Some typical values of the energy gap are 2.4 eV for MgZn3Te4, 0.4 eV for LaZn3P3, 1.94 eV for Cu2ZnSn0.5Ge0.5S4, 3.92 eV for Mg0.27Zn0.73O, 1.12 eV for Eu(ZnAs)2, 0 eV for Ru2UZn20, 0.56 eV for ZnSb, 3.32 eV for Cs2ZnGe3S8, 2.12 eV for CsZnAgS2 and 1.6 eV for Sr(ZnN)2.